{"formula": "CsGaSe3 (P21/c, powder, 293 K)", "source": "measured", "unit cell": "c = 6.71 Å"}
{"formula": "Ge (Fd-3m, 298 K)", "source": "measured", "unit cell": "a = 5.658 Å, 22.64 Å³ per atom"}
{"formula": "CrCuS2 (R3m, powder)", "source": "measured", "unit cell": "a = 3.48 Å, c = 18.697 Å"}
{"formula": "LiGaGeO4 (R-3)", "source": "measured", "unit cell": "a = 13.936 Å, c = 9.296 Å, 12.41 Å³ per atom"}